SrPt4As6 (C2/c) by measurement -> unit cell c = 11.945 Å
V4Zn3P6O24 (P-1) by measurement -> unit cell 10.95 Å³ per atom
BaN2 (C2/c, powder) by measurement -> unit cell a = 7.175 Å, b = 4.396 Å, c = 7.239 Å
Dy2Si2O7 (P-1, 293 K) by measurement -> unit cell 12.03 Å³ per atom